It takes 5.95 eV to lift an electron across the band gap of gadolinium orthosilicate (Gd2SiO5). Co(SiP)3's band gap is approximately 1.46 eV. Yttrium disilicide (YSi2) is metallic, so its band gap is 0 eV. For pentatantalum trisilicide (Ta5Si3), the band gap is zero.